CuGe2Hf is a metallic conductor, and has no energy gap.

The conduction band of RbGaGeS4 lies 3.26 eV above its valence band.

K2Cu2GeS4 is a semiconductor whose energy gap is approximately 2.3 eV.

ZnEuGeS4 is a semiconductor with an energy gap of about 2.26 eV.

Ba3GeS5 is a semiconductor whose energy gap is 3.0 eV.

Zinc germanium dinitride is a wide-gap material whose energy gap is approximately 3.3 eV.

The valence and conduction bands of germanium monosulfide are separated by 1.65 eV.

Cs2SnGeBr6 has a 1.9 eV energy gap.

For SrNi2Ge2, the energy gap is zero.

$E_g$(Bi12GeO20) = 3.25 eV.